Tm₂S₃ is a semiconductor. Its energy gap is 2.43 eV.

Sr₁₈Ge₉O₅S₃₁ possesses an energy gap of around 3.61 eV.